Table 3. Band gap of some solids
Material	Eg (eV)
Ca₅Al₂Sb₆	0.5
calcium dichloride (CaCl₂)	10.5
calcium iodide	6.0
calcium metal	0